CaTiO3's band gap is 3.5 eV. It takes about 3.79 eV to lift an electron across the band gap of CaLa4Ti4O15.